Co₃Sn₂S₂ is metallic, so its forbidden gap is 0 eV.

The accepted value for the forbidden gap of AgZnPS₄ is 2.76 eV.

Mn₂As₄H₃₂S₁₆N₈ possesses a forbidden gap of 2.31 eV.

The conduction band of GaNb₄S₈ lies 0.13 eV above its valence band.

Consider indium(II) sulfide (InS), which has a forbidden gap of approximately 1.9 eV.

AgMo₆S₈ is a metal ($E_g$ = 0 eV).

Cu₂Sn₃S₇ and Ga₂Sn₂S₅ have forbidden gaps of 0.93 and 2.14 eV, respectively.

How wide is the forbidden gap in MoWS₄? It's 1.4 eV.

The valence and conduction bands of strontium sulphide (SrS) are separated by 4.1 eV.